Laboratory data

[experimental] ZrSiO4 (I41/amd): Slope of the lattice constant a with hydrostatic pressure, da/dP, linear fit over 0-48 kbar at room temperature (negative: a shrinks from 6.6042 Å): value = -0.00106 Å/kbar